The forbidden gap is 3.65 eV for La2MoO6 and 1.9 eV for Zn2Mo3O8.